Laboratory data

According to lab measurements, KMnF3 (I4/mcm, by photopyroelectric calorimetry, on a single crystal) has a Néel temperature of 86.6 K.
In the laboratory, PrSi2Ni2 (I4/mmm, of the Pr moments, by neutron diffraction, on a single crystal, for Pr) shows a Néel temperature of 20 K.
In the laboratory, Gd2Ru2O7 (Fd-3m, of the Ru moments, by bulk magnetic measurements, for Ru) shows a Néel temperature of 114 K.
In the laboratory, EuF2 (Fm-3m, by Mössbauer spectroscopy) shows a Néel temperature of 1 K.
In the laboratory, TiFe2 (P63/mmc) shows a Néel temperature of 278 K.
According to lab measurements, DyAlGe (Cmcm, by magnetisation and heat capacity, on a single crystal) has a Néel temperature of 30.5 K.
In the laboratory, La2Co2Se2O3 (I4/mmm, by magnetic susceptibility, on a polycrystal) shows a Néel temperature of 220 K.
According to lab measurements, DyPtSn (P-62m) has a Néel temperature of 9.5 K.
In the laboratory, ErAl3 (Pm-3m, by magnetisation measurements, on a single crystal) shows a Néel temperature of 5.1 K.
According to lab measurements, Fe2SiO4 (Pnma) has a Néel temperature of 65 K.
In the laboratory, KYbSe2 (R-3m, by heat capacity and neutron diffraction, on a single crystal) shows a Néel temperature of 0.29 K.
In the laboratory, Na4IrO4 (I4/m, roughly, by magnetic susceptibility, on a powder) shows a Néel temperature of 25 K.
According to lab measurements, Mn4P2U (P42/mnm, of the Mn moments, by magnetic susceptibility, for Mn) has a Néel temperature of 123 K.
In the laboratory, DyNi2Si2 (I4/mmm, of the Dy moments, by specific heat and neutron diffraction, for Dy) shows a Néel temperature of 6 K.
According to lab measurements, Ca2CuO3 (Immm) has a Néel temperature of 9 K.
In the laboratory, SrMn2P2 (P-3m1, by magnetic susceptibility, on a single crystal) shows a Néel temperature of 53 K.